What is the band gap of YbFeO3? It is about 2.1 eV. YbFe4P12 has a band gap of 0 eV. It is a metal. YbOs4Sb12 is a metal (E_g = 0 eV). YbVO4 is a wide-gap material whose band gap is around 3.79 eV.